CdTm₂S₄ is characterized by a band gap of 2.4 eV.

TmTe (Eg = 0.3 eV) is a narrow-gap material.

TmNi₂B₂C has no band gap: it is a metal.

The valence and conduction bands of TmVO₄ are separated by approximately 3.7 eV.

The band gap of TmMo₆Se₈ is 0 eV, as it is metallic.

The accepted value for the band gap of SrTmCuS₃ is about 2.57 eV.